Experimental results

formula & method & unit cell \\
\hline
CrSb (P63/mmc, powder) & experiment & a = 4.127 Å, c = 5.481 Å \\
Y2Te3MoO12 (Pnma, 298 K) & experiment & a = 17.457 Å, b = 11.097 Å, c = 5.184 Å, 13.95 Å³ per atom \\
LiH4CN3 (P21/c, 100 K) & experiment & 8.04 Å³ per atom \\
HoInAg2 (Fm-3m) & experiment & a = 6.893 Å, 20.47 Å³ per atom \\
H7C3N4Cl (C2/c, 233 K) & experiment & 9.80 Å³ per atom \\
Li2Co(WO4)2 (P-1, powder) & experiment & a = 4.916 Å, b = 5.66 Å, c = 5.875 Å \\
Ag8GeS6 (Pna21) & experiment & a = 15.149 Å, b = 7.476 Å, c = 10.589 Å, 19.99 Å³ per atom \\
C9H7F2NO (P-1, 100 K) & experiment & 9.65 Å³ per atom \\